CaIrO3 (E_g = 0.34 eV) is a narrow-gap material.

How wide is the band gap in IrAs2? It's about 1.0 eV.

Ir4Lu5Si10 is a metal (E_g = 0 eV).

Ba8Al2IrO14 exhibits a band gap of about 0.7 eV.